Some typical values of the band gap are 0 eV for Ba2Mo15Se19, 0.58 eV for Ba3GeO, 4.0 eV for barium monoxide, 0 eV for BaNi2As2, 0 eV for BaPtSi3 and 0 eV for Ba3NaN.